Task: give the experimental result for Rb2Mg2S3O12 (P213, powder, at 589 nm).
Answer: refractive index 1.556

Task: give the experimental result for BaCr0.93S0.07O4 (Pnma, at 589 nm, greatest principal value).
Answer: refractive index 1.977

Task: give the experimental result for Al0.234Ga0.766N (P63mc, at 632.8 nm, wurtzite (hexagonal), in the basal plane).
Answer: refractive index 2.294

Task: give the experimental result for N2H8SnCl6 (Fm-3m, powder, at 589 nm).
Answer: refractive index 1.688

Task: give the experimental result for CaMgSi2O6 (C2/c, powder, at 589 nm, greatest principal value).
Answer: refractive index 1.7

Q: What refractive index has been measured for C2H4 (P21/c, film, at 670 nm, 60 K)?
A: 1.513.

Task: give the experimental result for KTa0.61Nb0.39O3 (Pm-3m, at 1539 nm).
Answer: refractive index 2.1877

Task: give the experimental result for KReO4 (I41/a, powder, at 589 nm, along c).
Answer: refractive index 1.675

Q: What refractive index has been measured for Tl3AsS4 (Pnma, at 1553 nm, greatest principal value)?
A: 2.603.

Q: What refractive index has been measured for Sr0.477Ca0.523SiO3 (C2/c, at 656 nm, least principal value)?
A: 1.6015.

Task: give the experimental result for ZnCO3 (R-3c, powder, at 589 nm, in the basal plane).
Answer: refractive index 1.841

Task: give the experimental result for Mg2GeO4 (Pnma, powder, at 589 nm, greatest principal value).
Answer: refractive index 1.765

Task: give the experimental result for Ca5P3O12F (P63/m, powder, at 589 nm, along c).
Answer: refractive index 1.628

Q: What refractive index has been measured for Al0.36Ga1.64O3 (R-3c, in the basal plane)?
A: 1.92.

Q: What refractive index has been measured for NiCO3 (R-3c, powder, at 589 nm, along c)?
A: 1.696.

Q: What refractive index has been measured for FeHO2 (Cmcm, at 589 nm, least principal value)?
A: 1.94.

Q: What refractive index has been measured for CdCO3 (R-3c, at 589 nm, along c)?
A: 1.605.

Task: give the experimental result for ZnF2 (P42/mnm, powder, at 589 nm, in the basal plane).
Answer: refractive index 1.502

Q: What refractive index has been measured for NaSc(SiO3)2 (C2/c, at 589 nm, least principal value)?
A: 1.683.

Task: give the experimental result for NH4Cl (Pm-3m, at 589 nm).
Answer: refractive index 1.639

Q: What refractive index has been measured for Na2CaS2O8 (C2/c, powder, at 589 nm, greatest principal value)?
A: 1.532.

Q: What refractive index has been measured for LiF (Fm-3m, at 1970.1 nm, 293 K)?
A: 1.3791.

Q: What refractive index has been measured for ZnIn2S4 (R3m, at 480 nm)?
A: 2.5.

Task: give the experimental result for BaTiO3 (P4mm, film, at 632 nm, tetragonal perovskite, in the basal plane, 300 K).
Answer: refractive index 2.42

Q: What refractive index has been measured for LiInS2 (Pna21, at 532 nm, least principal value, 293 K)?
A: 2.2413.

Task: give the experimental result for NH4CoF3 (Pm-3m, powder, at 589 nm).
Answer: refractive index 1.506

Task: give the experimental result for K2SeO4 (Pnma, at 589 nm, least principal value).
Answer: refractive index 1.535

Q: What refractive index has been measured for YAlO3 (Pnma, at 620 nm, orthorhombic distorted perovskite (Pbnm), least principal value, 300 K)?
A: 1.92.

Task: give the experimental result for CaCO3 (R-3c, at 643 nm, along c, 291 K).
Answer: refractive index 1.4849

Q: What refractive index has been measured for HgO (Pnma, at 671 nm, greatest principal value)?
A: 2.65.

Task: give the experimental result for TiPbO3 (P4mm, film, at 633 nm).
Answer: refractive index 2.675

Q: What refractive index has been measured for BO3H3 (P-1, at 589 nm, least principal value)?
A: 1.34.